What is the band gap of BiO2? It is around 2.0 eV. For Ba3Sn0.87Bi2.13Se8, the band gap is about 0.79 eV.